Experimental results

## Y4O4Se2.83 (Cmcm, diffuse reflectance)
Experimental results
band gap: 1.3 eV